The band gap in Pb₄SeBr₆ amounts to 1.6 eV.

Pa is a metallic conductor, and has no band gap.

With a band gap of about 1.98 eV, Ca₂CdP₂ is a semiconductor.

Na₆Pb₃(PS₄)₄ is characterized by a band gap of around 2.7 eV.